Some typical values of the bandgap are 6.36 eV for KSrCO₃F, 2.6 eV for SrCdGeS₄, 3.73 eV for SrGe₂O₃S₂, 4.2 eV for Sr₂InSbO₆, 1.0 eV for strontium boride and 3.2 eV for Sr₂MnGe₂OS₆.